RbZnAgS2 is a semiconductor. Its band gap is 2.05 eV.

For gadolinium sesquisulfide, Eg = 2.55 eV.

The band gap in ruthenium(IV) sulfide amounts to about 1.3 eV.

Rb2AgPS4's band gap is 2.6 eV.

Consider PbSb2S4, which has a band gap of 1.13 eV.

AsSBr's band gap is approximately 2.5 eV.

The band gap of BaHgSnS4 is 2.77 eV.

The band gap in copper iron disulfide (CuFeS2) amounts to 0.53 eV.

What is the band gap of Cu0.65Ga0.615Ge0.375S2? It is 2.36 eV.

ZnGa6Pb5S15 is a semiconductor whose band gap is around 2.32 eV.